Cd0.99Be0.01Te is a semiconductor whose band gap is about 1.53 eV.

The accepted value for the band gap of CsCdAuS2 is about 3.06 eV.

Consider K2Au4CdS4, which has a band gap of 2.79 eV.

The band gap of Cd is 0 eV, as it is metallic.

It takes 5.1 eV to lift an electron across the band gap of CdSiO3.

The band gap in Zn0.97Cd0.03Se amounts to about 2.66 eV.